MoWC2
Gap: 0 eV

benzene (C6H6)
Gap: 8.0 eV